Measured properties

| composition | unit cell, measured |
|---|---|
| Li2CoMn3O8 (Fd-3m) | a = 8.132 Å |
| C6H12N4O8Si (P-1, 173 K) | a = 7.224 Å, b = 7.411 Å, c = 12.281 Å |
| K3HoV2O8 (P-3m1, 293 K) | a = 5.849 Å, c = 7.574 Å |
| SrMoO4 (I41/a, powder, tetragonal scheelite, 300 K) | a = 5.391 Å, c = 12.012 Å |
| ZnH6C2N4O4 (Pc) | 8.71 Å³ per atom |
| Ta5As4 (I4/m) | a = 9.797 Å, c = 3.43 Å, 18.29 Å³ per atom |
| VAg(PS3)2 (P2/c) | a = 6.755 Å, b = 10.684 Å, c = 5.921 Å |
| SrLaFeRuO6 (Pnma, 300 K) | c = 5.575 Å |
| TbH2 (Fm-3m) | a = 5.246 Å |
| Ag2H3C6SClO4 (P21/c, 295 K) | 12.55 Å³ per atom |
| Ba4YCu3O9 (Pm-3n) | a = 8.067 Å, 15.44 Å³ per atom |
| Cr0.6V0.4O2 (P42/mnm) | a = 4.528 Å, c = 2.887 Å |
| AlNi3Sb (P63/mmc) | a = 4.03 Å, c = 5.13 Å |
| Li2Te (Fm-3m) | a = 6.517 Å |
| Cd3H2CSeO8 (Pnma) | a = 6.582 Å, b = 10.448 Å, c = 10.4 Å, 11.92 Å³ per atom |
| Dy3AlN (Pm-3m, powder) | a = 4.751 Å |
| SrHCl (P4/nmm, powder) | a = 4.105 Å |
| GdCuSn (P63mc, polycrystal, 295 K) | a = 4.533 Å, c = 7.373 Å |
| Ba3Sc2Cu2S2O5 (I4/mmm, powder) | a = 4.145 Å, c = 27.124 Å |
| C22H14N2O2S (C2/c, 293.1 K) | a = 19.249 Å, b = 11.102 Å, c = 8.547 Å |
| BaFe2As1.06P0.94 (I4/mmm) | a = 3.906 Å, c = 12.736 Å |
| TiClO (Pmmn) | b = 3.79 Å |
| CsCeF5 (P21/c, 295 K) | 17.29 Å³ per atom |
| MgFe2O4 (Fd-3m) | a = 8.395 Å |